Laboratory data

composition	magnetic order (experimental)
Mn2As2O7 (C2/m, by neutron diffraction, on a powder, at low temperature)	antiferromagnetic
Ge2Mn2Tb (I4/mmm, collinear, with the Tb moments opposite to the Mn moments, by neutron diffraction)	ferrimagnetic
GdCdPd (P-62m, at 4.2 K, by magnetisation measurements)	ferromagnetic
Pr3RuO7 (Cmcm, at 2 K, by magnetometry, on a single crystal)	antiferromagnetic
CrOCl (Pmmn, in a stripy up-up-down-down pattern, by neutron scattering)	antiferromagnetic
TbAsRuO (P4/nmm, of the Tb moments, in ferromagnetic layers stacked antiparallel along c, at 1.5 K, by neutron diffraction, on a powder, for Tb)	antiferromagnetic
Tl(NiSe)2 (I4/mmm)	none
CeMg3 (Fm-3m, cubic BiF3-type)	antiferromagnetic